Table 7. Band gap of some solids
Material	Eg (eV)
LiNb0.11Ta0.89O3	4.01
Ba3Ta2Se9	1.6
Ga2SnTa5	0
RuSiTa	0